Bandgap
- MgBr2: 8.2 eV
- Li0.02Mg0.99Zr0.99N2: 2.0 eV
- Mg2GeSe4: 2.02 eV
- Ba2Mg(BO2)6: 6.97 eV